Energy gap
- palladium monoselenide: 0.2 eV
- CsNi2Se2: 0 eV
- RbHgSbSe3: 1.75 eV
- Li2HgSnSe4: 1.93 eV
- Tl0.9In0.9Sn0.1Se2: 1.66 eV
- Pb2Pd(SeO3)2Cl2: 1.96 eV